{"formula": "YNi3 (R-3m, for Ni)", "source": "lab-measured", "ordered moment [μB]": 0.073}
{"formula": "Mn2VAl (Fm-3m, give or take 0.3, by neutron diffraction, for Mn)", "source": "lab-measured", "ordered moment [μB]": 1.5}
{"formula": "LiFePO4 (Pnma, olivine, for Fe, 10 K)", "source": "lab-measured", "ordered moment [μB]": 3.9}
{"formula": "La2NaRuO6 (P21/c, at 4 K, by neutron diffraction, on a powder, for Ru)", "source": "lab-measured", "ordered moment [μB]": 1.9}
{"formula": "NiTa2O6 (P42/mnm, powder, tri-rutile, for Ni, 2 K)", "source": "lab-measured", "ordered moment [μB]": 1.9}
{"formula": "GeCo2O4 (Fd-3m, spinel, slightly tetragonal below the Neel temperature, for Co)", "source": "lab-measured", "ordered moment [μB]": 3}
{"formula": "TbNi4Si (Cmmm, at 1.5 K, by neutron diffraction, on a powder, for Tb)", "source": "lab-measured", "ordered moment [μB]": 8.7}
{"formula": "Nd2Sn2O7 (Fd-3m, powder, pyrochlore, for Nd, 0.06 K)", "source": "lab-measured", "ordered moment [μB]": 1.7}